| Crystal | E_g (eV) |
|---|---|
| CdSnSBr2 | 2.72 |
| Na8Sn2(Ge2S6)2 | 2.06 |
| CuGaSnSe4 | 1.42 |
| Pb0.8Sn0.2S | 1.22 |
| Ag2MnSnS4 | 2.0 |
| C16H22Cl6F2N2Sn | 4.24 |